It takes approximately 2.25 eV to lift an electron across the bandgap of EuCdGeSe4.

Cd is a metallic conductor, and has no bandgap.